The band gap is 1.7 eV for lead(IV) oxide, 2.96 eV for Pb0.1Cd0.9I2, 0.16 eV for Pb0.94Sn0.06Se0.94Te0.06 and 2.57 eV for CsPbBr2Cl.